Experimental results

composition	value (experimental) [GPa]
BaH2 (Pnma, powder, cotunnite (BaH2-I) to Ni2In-type (BaH2-II)): BaH2-I to BaH2-II	1.6
Fe (Im-3m, 300 K): Elastic constant C11 of iron after the change from bcc to hcp (epsilon), under 33 GPa of pressure at 300 K; the value for the hcp phase itself, not a difference	605
MgTiO3 (R-3): Polyhedral bulk modulus of the MgO6 octahedron, -V dP/dV of its volume, under pressures below about 10 GPa	116
Au (Fm-3m): Lowest shock pressure at which fcc gold was seen to have partly transformed to bcc on the shock Hugoniot (shock-heated, not room temperature), 223 +/- 11 GPa. Only fcc was seen at the next lower pressure probed, 169 GPa, and fcc was gone by 262 GPa	223
MgF2 (P42/mnm): Zero-pressure bulk modulus of the alpha-PbO2-type (Pbcn) phase made from rutile-type MgF2 at high pressure and temperature (the phase's own value, not a difference)	98
NbOCl2 (C2, ferroelectric (C2) to antiferroelectric (C2/c), 300 K): FE to AFE, onset of mixed-phase region on compression	3
Co (Fm-3m, 298 K): Elastic constant c13 of cobalt in the hcp structure (hexagonal axes) instead of fcc, at 298 K	102.7
SrSiO3 (Pm-3m): Bulk modulus K0 = -V dP/dV at zero pressure of cubic perovskite SrSiO3, from a Birch-Murnaghan fit (K0' fixed at 4) to ambient-temperature pressure-volume data on a sample made at about 38 GPa; positive means the cell shrinks under pressure	211
CaF2 (Pnma, powder): Onset pressure of the change from cubic fluorite CaF2 (Fm-3m) to the cotunnite phase (Pnma) on room-temperature compression in helium, the most hydrostatic medium tried; Pnma is the high-pressure form, and the two coexist up to 12.5 GPa	7.5
Cs2AgBiBr6 (Fm-3m): Approximate pressure up to which the measured band gap narrows on compression from ambient pressure, with the crystal still cubic (the size of the narrowing is not given)	3
BaF2 (Fm-3m, powder): Zero-pressure bulk modulus of the Ni2In-type P63/mmc phase of BaF2 (the value itself, against 56.9 GPa quoted for the fluorite phase), from a Birch-Murnaghan fit to data at 42-133 GPa with K0' fixed at 4.7; uncertainty 9 GPa	67
BaO2 (I4/mmm, powder, 295 K): Approximate pressure, on compression at room temperature, of the reversible transition of BaO2 from tetragonal I4/mmm to orthorhombic Cmmm (both phases are seen together at 37-38 GPa)	37
Si2Ni (Fm-3m): Pressure near which the electrical resistance of NiSi2 passes through a broad hump on compression to 30 GPa in a diamond anvil cell (hysteretic on release, and accompanied by growing structural disorder)	12
HfS2 (P-3m1): Pressure of the first structural transition of layered 1T-HfS2 on compression under hydrostatic conditions, marked by the appearance of new Raman peaks	8.2
YSb (Fm-3m, powder, 295 K): Pressure at which the first-order transition from the NaCl-type (B1) to the CsCl-type (B2) structure begins on compression at room temperature (approximate)	26
MgF2 (P42/mnm, rutile to CaCl2-type, 300 K): rutile to CaCl2-type	9.9